| composition | value [GPa], experimental |
|---|---|
| MnSe (Fm-3m, powder): Hydrostatic pressure at which rock-salt MnSe, on compression at room temperature, first shows partial transformation to a hexagonal phase (the cubic phase persists alongside it up to about 30 GPa) | 12.2 |
| MoSe2 (P63/mmc, powder): Shrinkage of the cell volume of 2H-MoSe2 under pressure, given as the zero-pressure bulk modulus B0 = -V dP/dV of a third-order Birch-Murnaghan fit to volumes up to about 60 GPa (B' = 5.6, V0 fixed at 120.8 cubic angstroms) | 62 |
| AlNi (Pm-3m, powder): Zero-pressure bulk modulus B0 = -V dP/dV of B2 NiAl, from the equation of state fitted to the cell volume measured under pressure up to 25 GPa (positive: the cell shrinks as pressure rises; B0' = 4.0; uncertainty 3 GPa) | 156 |
| HgS (P3121): Zero-pressure bulk modulus B0 = -V dP/dV of cinnabar HgS, from its cell volume under pressures up to 20 GPa, fitted together with a pressure derivative B0' of 11.1 | 19.4 |
| Si (Cmcm, powder): Zero-pressure bulk modulus B0 = -V dP/dV of open-framework Si24, from a third-order Birch-Murnaghan fit (B0' = 5.3) to the cell volume under quasi-hydrostatic compression at room temperature; positive means the volume shrinks as pressure rises; uncertainty 2 GPa | 91 |
| GaCuO2 (R-3m, 3-layer polytype): Pressure at which delafossite CuGaO2 begins to transform to a high-pressure phase on compression, as seen in Raman spectra (±1 GPa) | 26 |
| MoTe2 (P63/mmc, 295 K): Approximate pressure at which the indirect band gap of 2H-MoTe2 closes at room temperature, having fallen steadily from 0.86 eV at 0.1 GPa (quasi-hydrostatic compression in NaCl) | 24 |
| InN (P63mc): Pressure at which the wurtzite phase transforms to the rocksalt structure on compression | 13.5 |
| NiS2 (Pa-3, pyrite): antiferromagnetic metal to paramagnetic metal, T to 0 limit (approximate) | 7 |
| PbS (Fm-3m, powder): Pressure at which rock-salt PbS begins to transform to its orthorhombic high-pressure phase, on compression at room temperature (complete by 3.8 GPa) | 2.4 |
| Sn (Im-3m, polycrystal, 295 K): Approximate pressure at which bcc Sn begins to transform to hcp on compression at room temperature, over runs in several pressure media; the two phases then coexist to at least 230 GPa | 160 |
| ScF3 (Pm-3m, powder, 298 K): Approximate pressure of the cubic-to-rhombohedral tilting transition at room temperature with 10% of Sc replaced by Zr (with interstitial F); up from about 0.7 GPa in undoped ScF3 | 0.75 |
| VN (Fm-3m, 295 K): Zero-pressure bulk modulus K0 = -V dP/dV from the measured fall of cell volume on room-temperature compression to 76 GPa in silicone oil (fitted together with K0' = 5.86) | 328.4 |
| GeO2 (P42/mnm): Pressure at which rutile GeO2 transforms on compression to the CaCl2-type (Pnnm) phase, taken where the B1g Raman mode stops softening linearly | 27 |
| InSe (R3m, Hall): Applied pressure by which the hole Hall mobility of p-type gamma-InSe, rising continuously under compression, has reached twice its ambient-pressure value | 3.2 |
| BaH2 (Pnma, powder, orthorhombic cotunnite-type to hexagonal Ni2In-type, 300 K): cotunnite to Ni2In-type transition at room temperature | 2.5 |
| Li3Sb (P63/mmc, powder): Applied pressure under which hexagonal Li3Sb (P63/mmc) transforms almost completely to the denser cubic Fm-3m phase within 20 s at room temperature (an upper bound on the transition pressure). Applied by pressing powder in a steel die (not truly hydrostatic), with X-ray diffraction after release | 1 |
| Sr3Ir2O7 (Ccce, low-pressure bilayer Ruddlesden-Popper to monoclinic C2): first-order structural transition to high-pressure C2 phase | 53 |
| Eu2O3 (Ia-3, nanostructure, cubic C-type): onset of cubic to hexagonal on compression | 7.4 |
| CrO2 (P42/mnm, powder): Pressure at which rutile CrO2 (P42/mnm) transforms on compression to the orthorhombic CaCl2-type phase (Pnnm); uncertainty 3 GPa. The transition appears second order, with no measurable volume jump, and Pnnm is the phase found above this pressure | 12 |
| K (Im-3m): Hydrostatic pressure (uniform compression, not biaxial strain) at which K transforms from bcc to fcc at room temperature | 11.6 |
| ZrO2 (P21/c): Elastic constant c44 of ZrO2 once it is in the cubic fluorite structure instead of monoclinic P21/c (the cubic phase's own value, not a difference). Measured on yttria-stabilized cubic single crystals and extrapolated to zero yttria | 47 |
| In2O3 (Pbca, powder): Pressure below which Pbca (Rh2O3-III type) In2O3 transforms to the corundum-type R-3c phase on decompression at room temperature, by X-ray diffraction; Pbca is the higher-pressure phase | 4.2 |
| Y (P63/mmc): Pressure at which hcp Y starts its sluggish transformation to the Sm-type (hR9) structure on compression, which is complete at 16 GPa (no pressure medium reported) | 13 |
| AgReO4 (I41/a, powder): Pressure at which scheelite AgReO4 (I41/a), compressed on all sides at room temperature (not biaxial strain), transforms to monoclinic M-fergusonite (I2/a), with no appreciable volume jump | 13.6 |
| Zr (P63/mmc, polycrystal, 300 K): Resistance of the cell volume of hcp Zr to pressure, -V dP/dV at zero pressure and 300 K (isothermal bulk modulus; positive: the cell shrinks), from a Birch-Murnaghan fit of P-V-T data up to 5.34 GPa with the pressure derivative fixed at 4 | 92 |
| W (Im-3m, 300 K): Volume compression of bcc W under pressure at room temperature: zero-pressure isothermal bulk modulus K0 = -V dP/dV (positive: the volume shrinks as pressure rises), from a Vinet fit to measured P-V data up to 33.5 GPa, with V0 = 31.71 A^3 per cell and K0' = 4.20; uncertainty 1 GPa | 308 |
| AlHO2 (Pnma, powder): Pressure above which diaspore (Pnma) changes to delta-AlOOH (Pmn21/Pnnm type), as the 0 K intercept (+/- 4.9 GPa) of the linear fit to the measured equilibrium boundary, P = 12.2 GPa + 0.0027 GPa/K x T | 12.2 |
| N2 (Pa-3): Experimental pressure at which cubic α-N2 transforms to γ-N2 on compression at low temperature | 0.35 |
| Bi2S3 (Pnma): Zero-pressure bulk modulus K0 = -V dP/dV of Bi2S3 from a third-order Birch-Murnaghan fit of cell volume against hydrostatic pressure over 0-10 GPa (V0 = 498.4 A^3, K' = 6.4); positive means the cell shrinks under pressure | 36.6 |
| InNi (P6/mmm, powder): Pressure at which CoSn-type (P6/mmm) NiIn, heated to about 1000 degrees C, was converted to a quenchable stoichiometric CsCl-type phase. This is the condition of the experiment, not an equilibrium boundary; at room temperature the P6/mmm form persists to at least 25 GPa | 10 |
| GaS (P63/mmc, beta-GaS to epsilon-GaS): beta to epsilon layer-sliding transition | 2 |